Rb2TeI6
Band gap: 1.43 eV

LiIn(IO3)4
Band gap: 4.27 eV

Te2I
Band gap: 0.69 eV

BiI
Band gap: 0.14 eV

Bi2BrIO2
Band gap: 1.86 eV

AgI (wurtzite)
Band gap: 3.0 eV